copper scandium oxide (CuScO2)
Bandgap: 3.5 eV

Co4Sc5Si10
Bandgap: 0 eV

Ba(CuSe)2
Bandgap: 1.63 eV

Cs3AuP2Se8
Bandgap: 2.24 eV

antimony selenide bromide (SbSeBr)
Bandgap: 1.84 eV

Pb0.97Sn0.03Se
Bandgap: 0.24 eV